What is the band gap of ZrAl2? It has none, as it is a metal. CeAl4Ni has no band gap: it is a metal. For AlLa3, the band gap is zero. Consider CuGa0.3Al0.7O2, which has a band gap of about 2.1 eV. For Al0.9In1.1Se3, $E_g$ = 2.3 eV. What is the band gap of UCoAl? It has none, as it is a metal.